ZnSc₂S₄ is known to have an energy gap of approximately 2.1 eV.

AgScO₂ is known to have an energy gap of 3.8 eV.

Scandium digermanide is a metallic conductor, and has no energy gap.

ScPdSb is known to have an energy gap of about 0.23 eV.

ScV0.1P0.9O4 is a wide-gap material. Its energy gap is 4.24 eV.

Take the energy gap of scandium niobate to be 4.8 eV.

Take the energy gap of Ba3Sc0.5In1.5O5Cu2S2 to be about 2.09 eV.

The energy gap of scandium is 0 eV, as it is metallic.

The accepted value for the energy gap of Sr₂ScO₃CuS is around 3.17 eV.

Ba₃ScInO₅Cu₂S₂ exhibits an energy gap of approximately 2.41 eV.